E_g(LiB3O5) = 7.78 eV. LiMgN has a 3.3 eV band gap.